LuPd2Sn is a metallic conductor, and has no band gap.

BaSn(PO4)2 is characterized by a band gap of 3.65 eV.